Experimental results

compound	unit cell (measured)
CeCr2Si2C (P4/mmm, polycrystal)	a = 4.02 Å, c = 5.29 Å
ZrCr2 (Fd-3m)	a = 7.21 Å, 15.6 Å³ per atom
Cu0.843Ag0.157I (F-43m)	a = 6.13 Å
Al7C3N3 (P63mc)	a = 3.23 Å, c = 31.7 Å, 11.0 Å³ per atom
K2SiF6 (Fm-3m)	a = 8.05 Å, 14.5 Å³ per atom
Ti2Al5Cu (Pm-3m)	a = 3.93 Å
InH3I2O8 (P-1, 293 K)	13.0 Å³ per atom
Dy3Ag4Sn4 (Immm, powder)	a = 4.53 Å, b = 7.28 Å, c = 15.12 Å
C5H6O2N2S (P21/c, 173 K)	10.2 Å³ per atom
Cu3Mo2H12C4N2O10 (P-1, 150 K)	9.1 Å³ per atom
SmRuAsO (P4/nmm)	a = 4.05 Å
Al3V0.97Sc0.03 (I4/mmm)	a = 3.78 Å, c = 8.34 Å